| composition | melting point [K], experimental |
|---|---|
| MnAl2O4 (Fd-3m) | 2108 |
| GdNi5 (P6/mmm, polycrystal) | 1773 |
| C4H8N2O2S (P-1) | 384 |
| Dy (Im-3m) | 1685 |